The accepted value for the forbidden gap of Pb2WO5 (C2/m) is approximately 3.9 eV. KGd(WO4)2 is a wide-gap material whose forbidden gap is 4.3 eV. For CsLi0.2W1.8O6, Eg = 3.5 eV. For RbWTaO6, Eg = 3.8 eV. WO3 is characterized by a forbidden gap of 2.7 eV. The forbidden gap of WP is 0 eV, as it is metallic.